Pb0.83Sn0.17Se has a 0.11 eV bandgap.

Tin diselenide is characterized by a bandgap of 1.0 eV.